Table 3. Bandgap of some solids
Material	Eg (eV)
NdSF	2.6
CsIO2F2	4.5
NaF	11.5
BaSrInO3F	4.08